LaRhSi3 has a band gap of 0 eV. It is a metal. $E_g$(rubidium lanthanum tantalate) = 3.88 eV. La7Ni3 has no band gap: it is a metal. With a band gap of 3.33 eV, AgLaSiS4 (P21/c) is a wide-gap material. For La0.75Y0.25, the band gap is zero. La3Ni4Si4 is a metal, with no band gap. Lanthanum monosilicide (LaSi) is a metal ($E_g$ = 0 eV). The band gap of LaNiAl is 0 eV, as it is metallic. Take the band gap of La3GaS5O to be 2.3 eV. LaNiO3 is a metal ($E_g$ = 0 eV).